Table 7. Band gap of some solids
Material	E_g (eV)
PrZnAsO	1.9
Eu₂ZnGe₂S₆O	2.35
silver chromium dioxide (AgCrO₂)	1.68
silver(I) sulfite	3.31
Mn₄Ta₂O₉	3.5
Pr₃IrO₇	0.5